It takes about 0.28 eV to lift an electron across the band gap of ErPdSb. CeErS3 exhibits a band gap of 1.3 eV. Take the band gap of EuErCuS3 to be 1.93 eV. It takes 1.6 eV to lift an electron across the band gap of LaErS3. The band gap of ErMo6S8 is 0 eV, as it is metallic. SrEr2S4 is characterized by a band gap of about 3.54 eV. What is the band gap of DyMo6S8? It has none, as it is a metal. With a band gap of around 3.64 eV, Lu0.5Dy0.5VO4 is a wide-gap material. With a band gap of 2.12 eV, CsZnDyTe3 is a semiconductor. For DyMo6Se8, the band gap is zero.